What is the gap of PtSb? It has none, as it is a metal. PtFe is metallic, so its gap is 0 eV. Tl2Pt3 is a metal, with no gap. Yttrium platinum antimonide exhibits a gap of 0.16 eV. What is the gap of EuPt4Ge12? It has none, as it is a metal. Pt2Y has no gap: it is a metal. The gap of SrPt2 is 0 eV, as it is metallic. Another example is rubidium hexaiodoplatinate, with a gap of 1.33 eV. PtGa2 has no gap: it is a metal. What is the gap of UPt2Si2? It has none, as it is a metal.